Take the band gap of GeP to be 0.9 eV. Zn₂GeO₄ has a 4.68 eV band gap. Lu(FeGe)₂ has a band gap of 0 eV. It is a metal. Pb₂Ge(SeO₃)₄ is a wide-gap material. Its band gap is around 4.1 eV.